PrOs4As12 is a metal (Eg = 0 eV). For PrB2Rh2C, the band gap is zero.